Ce (Fm-3m): Excess vibrational entropy of bcc delta-Ce over fcc gamma-Ce, S_vib(bcc) minus S_vib(fcc), from measured phonon dispersions (bcc measured at 1036 K) | measured | value 0.45 kB/atom